Table 9. Forbidden gap of some solids
Material	E_g (eV)
HfSe2	1.13
Nd2Hf2O7	5.0
HfGe	0
HfRh3	0